Forbidden gap
- LiMgVO₄: 3.43 eV
- Dy₂Mo₂O₇: 0.17 eV
- K₃Li₂Nb₅O₁₅: 3.2 eV
- Zn₂SiO₄: 5.4 eV
- Al0.2Ga1.8O3: 4.79 eV
- AgCNO: 4.0 eV